Sb2Se1.5Te1.5
Band-gap energy: 0.09 eV

BaBiTe3
Band-gap energy: 0.26 eV

PbSe0.5Te0.5
Band-gap energy: 0.3 eV

SiSbTe3
Band-gap energy: 0.6 eV

TaTe2
Band-gap energy: 0 eV

GaSe0.7Te0.3
Band-gap energy: 1.79 eV